Measured properties

## Rb4LiH3S4O16 (P41)
Measured results
unit cell: a = 7.632 Å, c = 29.5 Å, 15.34 Å³ per atom

## C10H6NO4 (P-1, 296 K)
Measured results
unit cell: 10.38 Å³ per atom

## (NH4)2CuCl4 (Cmce)
Measured results
unit cell: b = 7.2 Å

## Sr0.9La0.1Cu0.97Zn0.03O2 (P4/mmm)
Measured results
unit cell: a = 3.95 Å, c = 3.408 Å